Values from experiment

## RbCuUS3 (Cmcm, 153 K)
Lab-measured results
unit cell: a = 3.989 Å

## FeCr2Te4 (C2/m, 300 K)
Lab-measured results
unit cell: c = 6.822 Å

## NiI2 (R-3m, rhombohedral layered, hexagonal setting)
Lab-measured results
unit cell: a = 3.9 Å

## Ca3WO6 (P21/c)
Lab-measured results
unit cell: 12.91 Å³ per atom